LiEuPSe4 (Eg = 2.0 eV) is a semiconductor. What is the band gap of SrNi2P2? It has none, as it is a metal. The conduction band of Ag6PS5Cl lies about 2.01 eV above its valence band. MoRuP is a metal, with no band gap. The band gap of CaPt3P is 0 eV, as it is metallic. For AgBi(PSe3)2, the band gap is about 1.4 eV.